Some typical values of the band gap are 0 eV for TbMo6Se8, 3.0 eV for Lu0.5Tb0.5VO4, 1.65 eV for KTbSe4 and 0.49 eV for PbTb2Te4.